For lanthanum monotelluride, the forbidden gap is zero. The accepted value for the forbidden gap of GaSe0.7Te0.3 is 1.79 eV.